The forbidden gap is 2.12 eV for PbHg3Ti4O12, 2.53 eV for CsPbBr1.8Cl1.2, 2.72 eV for Pb3Nb2O8 and 0 eV for Pb.